How wide is the bandgap in AgHgAsS3? It's approximately 1.9 eV. NaSn0.5Mn0.5S2's bandgap is 0.7 eV. In2FeS3.6Se0.4 is a semiconductor with a bandgap of approximately 1.33 eV. For platinous sulfide, $E_g$ = 0.64 eV. Tl2Sn2S5 is a semiconductor. Its bandgap is approximately 1.17 eV. For TlTaS3, $E_g$ = 0.78 eV. HgSb4S8 has a bandgap of 1.68 eV. The bandgap is 4.48 eV in Lu2SO2, against 3.0 eV in Ba3GeS5. The valence and conduction bands of Sr2CoGe2S6O are separated by about 2.77 eV.